Pb0.93Sn0.07Te
Band gap: 0.16 eV

KInSnS4
Band gap: 2.3 eV

TaIrSn
Band gap: 2.4 eV

Sn2P2Se6
Band gap: 1.73 eV

Cu4SnS4
Band gap: 0.92 eV

CsSnBrCl2
Band gap: 2.42 eV

TlGaSnSe4
Band gap: 1.95 eV

KInSn2S6
Band gap: 2.17 eV

La3SnGa5O14
Band gap: 4.6 eV

RbSnAsS5
Band gap: 2.07 eV